For CuTaN2, Eg = 1.5 eV.

TaSe2 is a metallic conductor, and has no band gap.

For CuTa2O6, Eg = 2.4 eV.

For LiNb0.75Ta0.25O3, Eg = 4.1 eV.